| Material | Bandgap (eV) |
|---|---|
| NaIn0.9Fe0.1O2 | 2.8 |
| Na2Ta4O11 | 4.3 |
| Na2Ga2SiS6 | 3.93 |
| sodium nitrite (NaNO2) | 3.14 |